Bandgap
- Sr2CdTeO6: 3.8 eV
- BiCuTeO: 0.4 eV
- Gd3Sc2Ga3O12: 6.4 eV
- Tb2O3: 3.8 eV
- PbCO3: 4.4 eV
- TiOCl: 1.8 eV